Reported measurements

TiSe2 (P-3m1, roughly, to a cotunnite-type Pnma structure, at room temperature, by x-ray diffraction) was studied experimentally, and its transition pressure equals 15 GPa.
Cs4PbCl6 (R-3c, roughly, to an orthorhombic Cmce phase, at room temperature, by x-ray diffraction, on a single crystal) was studied experimentally, and its transition pressure equals 3.4 GPa.
LiYF4 (I41/a, to the monoclinic fergusonite type (C2/c), by x-ray diffraction, on a powder) was studied experimentally, and its transition pressure equals 11 GPa.
As measured, KMnF3 (Pm-3m, to a tetragonal structure, on a single crystal) is found to have a transition pressure of 3.1 GPa.